Band gap
- LaSn3: 0 eV
- SnTa3: 0 eV
- BaSn5: 0 eV
- Cs2SnBr4.25Cl1.75: 3.33 eV
- SnI2: 2.4 eV
- Li2BaSnSe4: 2.18 eV